Table 1. Band-gap energy of some solids
Material	Eg (eV)
OsAsS	1.3
Cu2GeS0.6Se2.4	1.07
BaSr2Sc2Cu2S2O5	3.21
As2S3	2.5